Nickel monosilicide (NiSi) is a metal, with no band gap.

Nickel sulphide (NiS) ($E_g$ = 0.15 eV) is a narrow-gap material.

Trinickel nitride has a band gap of 0 eV. It is a metal.

LaNi is a metallic conductor, and has no band gap.

The conduction band of barium nickel tungstate (Ba2NiWO6) lies approximately 3.2 eV above its valence band.

The band gap of LaNiPO is 0 eV, as it is metallic.